UPd2Sn is a metallic conductor, and has no band gap. Y3Pd is a metal (Eg = 0 eV). Ta4Pd3Te16 is a metal, with no band gap. Pd2Si is a metallic conductor, and has no band gap. Take the band gap of Cs2PdBr6 to be 1.6 eV. CaPd2Ge2 is a metal, with no band gap.